The valence and conduction bands of Cd0.908Zn0.092Te are separated by approximately 1.56 eV.

K2TeBr6's energy gap is about 2.17 eV.

The valence and conduction bands of MnZnTe2 are separated by 2.0 eV.

Another example is CuTeBr, with an energy gap of approximately 1.4 eV.

The valence and conduction bands of TeI (α) are separated by around 1.32 eV.

The energy gap of TmTe (0.3 eV) is narrower than that of PbTe0.55Se0.35S0.1 (0.32 eV).

Another example is AgInTe2, with an energy gap of approximately 0.96 eV.

Take the energy gap of Sr2CaTeO6 to be around 3.75 eV.

The accepted value for the energy gap of RuTe2 is 0.25 eV.